composition & method & unit cell \\
\hline
Cr3Cu2SbS7Se (Fd-3m) & experiment & a = 10.04 Å \\
HPd (Fm-3m) & experiment & a = 4.02 Å, 8.1 Å³ per atom \\